Bismuth telluride chloride (BiTeCl) is a semiconductor whose bandgap is 0.7 eV.

With a bandgap of 0.1 eV, yttrium palladium bismuthide (YPdBi) is a narrow-gap material.

Bi2OS2 and Bi5O7I have bandgaps of 0.99 and 2.59 eV, respectively.